$E_g$(Ba2FeSbS5) = 0.95 eV.

The conduction band of RbGaGeS4 lies 3.26 eV above its valence band.

PbTe0.45Se0.35S0.2 is a narrow-gap material. Its band gap is around 0.34 eV.

It takes 2.34 eV to lift an electron across the band gap of KYbSiS4.